For Ni3CuN, the band gap is zero. YNi5 is a metal, with no band gap. For LaNiC2, the band gap is zero. The conduction band of LiNiO2 lies 0.4 eV above its valence band.